The bandgap is 2.4 eV for Cs2HgSe2(H2O)2, 3.8 eV for CsYSiS4, 1.38 eV for Cs2SnI5.28Cl0.72, 2.8 eV for CsSnCl3, 1.8 eV for CsCuBr3, 2.5 eV for CsTl0.9Cl3, 2.83 eV for Cs3Sb1.48Bi0.52Cl9, 2.86 eV for CsPbBr0.3Cl2.7, 2.92 eV for CsInSnS4 and 4.77 eV for CsH3(SeO3)2.